Another example is Zn3Pb3TeV2O14, with a band gap of 3.68 eV. MnV2O6's band gap is 1.31 eV. V5Ge3 is metallic, so its band gap is 0 eV. The accepted value for the band gap of Na2CaV4O12 is 2.92 eV.